composition, source, value [% of bulk (110) layer spacing]
"AlNi (Pm-3m, (110) face): Relaxation of the top-layer Ni rows at the clean (110) surface of a thick NiAl crystal, along the surface normal, relative to the bulk-terminated position; negative is inward, so Ni moves toward the bulk by 4.0% of the bulk layer spacing", lab-measured, -4